| Crystal | Forbidden gap (eV) |
|---|---|
| CaPd2As2 | 0 |
| Ca0.999Eu0.001MgSi2O6 | 7.9 |
| CaCd2P2 | 1.58 |
| Ca2V2O7 | 2.67 |
| CaO | 7.0 |
| CaTe | 4.1 |